Table 3. Gap of some solids
Material	$E_g$ (eV)
Rb₂PdC₂	2.77
C₁₄H₁₀	3.9